Measured properties

[experimental] CaFe0.62Co1.38Ge2 (I4/mmm): unit cell = a = 4.005 Å, c = 10.384 Å
[experimental] TbSi2Os2 (I4/mmm): unit cell = a = 4.122 Å, c = 9.675 Å, 16.44 Å³ per atom